Reported measurements

Researchers measured TbMn6Sn6 (P6/mmm, hexagonal layered kagome structure) and found that its magnetic order is ferrimagnetic.
Researchers measured MgCr2O4 (Fd-3m, k = (1/2, 1/2, 0) and (1, 0, 1/2), at 1.8 K, by neutron diffraction, on a single crystal) and found that its magnetic order is antiferromagnetic.
Researchers measured VOCl (P2/c, powder, monoclinic low-temperature phase, P112/n, 2 K) and found that its magnetic order is antiferromagnetic.
Researchers measured MnF3 (C2/c, in a layered pattern, as in LaMnO₃, by neutron diffraction) and found that its magnetic order is antiferromagnetic.
When Al3Np (Pm-3m, in a type II pattern, by neutron diffraction, on a polycrystal, at low temperature) is measured, the magnetic order is antiferromagnetic.
When Eu2H6Mg (P-3m1, at low temperature) is measured, the magnetic order is ferromagnetic.
When ErSi3Ni (Cmmm, of the Er moments, from the bulk magnetisation, at low temperature, for Er) is measured, the magnetic order is antiferromagnetic.
When CeAu2Ge2 (I4/mmm, ThCr2Si2-type tetragonal) is measured, the magnetic order is antiferromagnetic.
Researchers measured KCrF3 (C2/m, canted, with weak ferromagnetism, at 2.5 K, by neutron diffraction, on a polycrystal) and found that its magnetic order is antiferromagnetic.
Researchers measured CoSi2Sm (Cmcm, of the Sm moments, by magnetic measurements, for Sm) and found that its magnetic order is antiferromagnetic.
When CeCoGe2 (Cmcm, with about 4% of the cobalt missing, down to 0.02 K, by electrical resistivity, on a single crystal) is measured, the magnetic order is none.
When DyAgGe (P-62m, k = (1/3, 1/3, 0), by neutron diffraction, on a polycrystal, at low temperature) is measured, the magnetic order is antiferromagnetic.
When Au2Si2Tb (I4/mmm, by magnetic measurements) is measured, the magnetic order is antiferromagnetic.
When Mg0.2Mn0.2Fe0.2Co0.2Ni0.2O (Fm-3m, rocksalt) is measured, the magnetic order is antiferromagnetic.
Researchers measured CsFe(MoO4)2 (P-3, with moments turned by 180° between neighbouring layers, at low temperature) and found that its magnetic order is antiferromagnetic.
When Ho2Si2O7 (Pna21, orthorhombic E-type) is measured, the magnetic order is antiferromagnetic.
When Sm2Sn2O7 (Fd-3m, powder, cubic pyrochlore, 0.075 K) is measured, the magnetic order is antiferromagnetic.
Researchers measured O7Ti2Tm2 (Fd-3m, with a nonmagnetic singlet ground state) and found that its magnetic order is none.
Researchers measured Ho2Ru2O7 (Fd-3m, of the Ho moments, with the Ru moments ordered antiferromagnetically, at 0.3 K, by neutron diffraction, on a powder, for Ho) and found that its magnetic order is ferromagnetic.
When AlPdPr (P-62m, in an incommensurate pattern, at 1.5 K, by neutron diffraction, on a powder) is measured, the magnetic order is antiferromagnetic.
Researchers measured Nd3RuO7 (P21/m, with Ru moments antiparallel along each chain, at 1.5 K, by neutron diffraction, on a powder, for Ru) and found that its magnetic order is antiferromagnetic.
When VNb3S6 (P6322, intercalated 2H-NbS2 with ordered root3 x root3 superlattice) is measured, the magnetic order is antiferromagnetic.
When U3Cu3Sn4 (I-43d, cubic Y3Au3Sb4-type) is measured, the magnetic order is antiferromagnetic.
When Mn3AgN (Pm-3m, in a mixed Γ4g and Γ5g pattern) is measured, the magnetic order is antiferromagnetic.